CdTl2Se4
Band gap: 0.84 eV

Ga2GeSnSe6
Band gap: 1.98 eV

KPbBiSe3
Band gap: 0.58 eV

Pb0.83Sn0.17Se
Band gap: 0.11 eV